composition	Eu2+ emission energy (measured) [eV]
KCl (Fm-3m, as the absorption less the Stokes shift, from compiled spectroscopic data)	2.9